The gap in PrMnO3 amounts to 1.0 eV. Pr is a metal, with no gap. It takes 2.12 eV to lift an electron across the gap of CsZnPrTe3. What is the gap of PrFe4As12? It has none, as it is a metal. PrO2 and PrVO4 have gaps of 2.0 and 3.06 eV, respectively.